Bi3Fe is metallic, so its band gap is 0 eV. Another example is Fe1.4Ga0.6O3, with a band gap of around 2.46 eV. ZnFe2O4 is a semiconductor whose band gap is approximately 1.9 eV. PtFe has no band gap: it is a metal. For FeCo, the band gap is zero. What is the band gap of Fe2B2O5? It is 3.6 eV.